{"formula": "VO2 (P42/mnm, film, 40 nm): Metal-insulator (rutile to V-V paired monoclinic) transition temperature of VO2-δ with oxygen vacancies, δ about 0.08; approximate, lowered from about 67 °C in the pristine film", "source": "experimental", "value [°C]": 30}
{"formula": "GeO2 (P42/mnm): Critical temperature of the miscibility gap (unmixing into Ge-rich and Ti-rich rutile phases) of the GeO2-TiO2 solid solution at a pressure of 6.6 GPa, located near TiO2 mole fraction 0.57; above it Ge and Ti mix at all compositions", "source": "experimental", "value [°C]": 1630}
{"formula": "BaTiO3 (R3m): Temperature of the transition from rhombohedral to orthorhombic ferroelectric order with 45% of the Ba replaced by Sr (-80 °C in pure BaTiO3)", "source": "experimental", "value [°C]": -110}
{"formula": "W (Im-3m): Critical (upper) temperature of the miscibility gap in bcc W-Ti alloys: below it the solid solution separates into a Ti-rich bcc and a W-rich bcc phase (phase separation, not compound ordering)", "source": "experimental", "value [°C]": 1250}
{"formula": "BaTiO3 (R3m): Temperature of the transition from rhombohedral to orthorhombic ferroelectric order with 40% of the Ba replaced by Sr (-80 °C in pure BaTiO3)", "source": "experimental", "value [°C]": -109}
{"formula": "BaTiO3 (Pm-3m): Ferroelectric Curie temperature (cubic paraelectric to tetragonal ferroelectric) with 45% of the Ba in BaTiO3 replaced by Sr, down from 125 °C without Sr", "source": "experimental", "value [°C]": -20}
{"formula": "VO2 (P42/mnm, film): Approximate decrease of the metal-insulator transition temperature (metallic rutile to V-V dimerised monoclinic M1) when N replaces O in VO2, reported for both VO1.9N0.1 and VO1.87N0.13; positive means a lower transition temperature than undoped VO2", "source": "experimental", "value [°C]": 18}
{"formula": "GeTe (R3m, powder): Approximate temperature of the polar rhombohedral (R3m, ferroelectric order) to cubic rocksalt transition in pure GeTe, the Sn-free end (x = 0) of a Ge1-xSnxTe series, from a reversible drop in thermal conductivity", "source": "experimental", "value [°C]": 400}
{"formula": "VO2 (P42/mnm, film, 7 nm): Metal-insulator (rutile to monoclinic, V-V dimerisation) transition temperature of a 7 nm film fully strained in tension in the (110) plane by TiO2 (misfit +3.5% along [001], +0.85% along [1-10]); bulk VO2 transforms near 68 °C, and an almost relaxed, oxygen-deficient 300 nm film of the same series at 49.4 °C", "source": "experimental", "value [°C]": 75.6}
{"formula": "HfC (Fm-3m): Critical (consolute) temperature of the miscibility gap in the rock-salt HfC-TiC solid solution. Below it, mid-range (Hf,Ti)C unmixes into Hf-rich and Ti-rich cubic carbides; above it, Ti replaces Hf in any proportion", "source": "experimental", "value [°C]": 1780}
{"formula": "VO2 (P42/mnm, powder): Rutile-to-monoclinic (V-V pairing, metal-insulator) transition temperature of oxygen-deficient VO1.95, mean of DSC heating and cooling peaks; lower than the 63.0 °C of stoichiometric VO2.00 in the same study", "source": "experimental", "value [°C]": 53.5}
{"formula": "LiNbO3 (R3c): Ferroelectric Curie temperature (ferroelectric to paraelectric transition) of near-stoichiometric LiNbO3 doped with 1.98 mol% MgO", "source": "experimental", "value [°C]": 1213}
{"formula": "SrSnO3 (Pnma, powder): Temperature at which SrSnO3 changes on heating from orthorhombic Pnma to orthorhombic Imma (continuous octahedral-tilting transition)", "source": "experimental", "value [°C]": 636}